Table 2. Energy gap of some solids
Material	Eg (eV)
Pb3Zr5	0
Pb0.1Cd0.9I2	2.96
Pb3.0SBr2.6I1.5	2.33
lead selenohypodiphosphate	1.88